## Ta4Pd3Te16 (C2/m, monoclinic layered, 300 K)
Experimental results
unit cell: b = 3.76 Å

## Sr3NiPtO6 (R-3c, powder, K4CdCl6-type, hexagonal setting, 300 K)
Experimental results
unit cell: a = 9.589 Å, c = 11.2 Å